The band gap is 0 eV for calcium diantimonide (CaSb2), 0.65 eV for Ca3AlSb3, 0 eV for LaAgSb2 and 0.4 eV for RhAsSb.